Experimental results

Ca0.4Sr0.6TiGeO5 (P21/c, 298 K) by measurement -> unit cell b = 9 Å
Al9Rh2 (P21/c) by measurement -> unit cell c = 8.718 Å
Ho (P63/mmc) by measurement -> unit cell a = 3.577 Å, c = 5.616 Å, 31.12 Å³ per atom
Ba2TbNbO6 (I4/m) by measurement -> unit cell a = 5.984 Å, c = 8.482 Å, 15.19 Å³ per atom
ScCu (Pm-3m) by measurement -> unit cell a = 3.257 Å
HoN (Fm-3m, powder) by measurement -> unit cell a = 4.87 Å
Ba8Cu5.23Si6.43Ge33.68Sn0.48 (Pm-3n, type-I clathrate) by measurement -> unit cell a = 10.66 Å
Ba0.928Ca0.072Si2 (Pnma, 295 K) by measurement -> unit cell a = 8.862 Å, b = 6.693 Å, c = 11.472 Å
RbSmP4O12 (C2/c) by measurement -> unit cell 13.73 Å³ per atom
NaNbO3 (Pbcm) by measurement -> unit cell a = 5.514 Å, b = 5.562 Å, c = 15.55 Å, 11.92 Å³ per atom
Mn(SeO3)2 (P21/c) by measurement -> unit cell a = 5.061 Å, b = 6.66 Å
Dy2O2Se (P-3m1, 100 K) by measurement -> unit cell c = 6.786 Å
CsCdBr3 (P63/mmc) by measurement -> unit cell a = 7.675 Å, c = 6.722 Å
AlAsO4 (P3121, 293 K) by measurement -> unit cell a = 5.027 Å, c = 11.213 Å, 13.63 Å³ per atom
HfAl (Cmcm) by measurement -> unit cell a = 3.253 Å, b = 10.822 Å, c = 4.28 Å
Sr3Hg2 (P4/mbm) by measurement -> unit cell a = 8.883 Å, c = 4.553 Å